The conduction band of BiCuOS0.5Se0.5 lies around 0.89 eV above its valence band. The bandgap of GeS0.39Se0.61 (1.33 eV) is narrower than that of Cu2ZnSn0.5Ge0.5S4 (1.94 eV). It takes 2.3 eV to lift an electron across the bandgap of Cu0.68Ga0.64Ge0.35S2.